Experiment gives NbCd3 (Pm-3m) a unit cell of a = 4.21 Å, 18.7 Å³ per atom.

Experiments find that BH16AuC6N4F4 (C2/c, 90 K) has a unit cell of 9.3 Å³ per atom.

Experiments find that Cu0.2Zn0.8Cr2Se4 (Fd-3m, 295 K) has a unit cell of a = 10.47 Å.

Experiment gives PrAsTe (Pnma, 153 K) a unit cell of a = 7.73 Å, b = 4.12 Å, c = 10.14 Å.

Experiments find that ZrHg3(SCl3)2 (P21/c) has a unit cell of b = 7.35 Å.

Experiments find that Sc3IrC4 (Immm, polycrystal) has a unit cell of a = 3.4 Å, b = 4.45 Å, c = 12.25 Å.

Experiment gives AgC3N4H6Cl (Pnma, 100 K) a unit cell of a = 6.99 Å, b = 6.33 Å, c = 15.12 Å, 11.2 Å³ per atom.

Experiment gives EuLu2O4 (Pnma, powder) a unit cell of b = 3.34 Å.

Experiments find that Tb4FeGa12 (Im-3m) has a unit cell of a = 8.56 Å.

Experiment gives K3BiO4 (P-1) a unit cell of 18.7 Å³ per atom.

Experiments find that YFe10V2 (I4/mmm) has a unit cell of a = 8.48 Å, c = 4.76 Å.

Experiment gives V2O5 (Pmmn, alpha, orthorhombic layered, Pmnm setting) a unit cell of a = 11.51 Å, b = 4.37 Å, c = 3.56 Å.